Laboratory data

composition & method & unit cell \\
\hline
Ho2Ge2O7 (Fd-3m, powder) & experiment & a = 9.903 Å \\
H9C5N3O2 (C2/c, 293 K) & experiment & 9.05 Å³ per atom \\
Sm2Ge2Ru (C2/m) & experiment & 21.35 Å³ per atom \\
C4H4BrO3 (P21/c, 293 K) & experiment & 11.64 Å³ per atom \\